Reported measurements

In the laboratory, Cs (Im-3m, 295 K) shows a Grüneisen parameter of 1.1.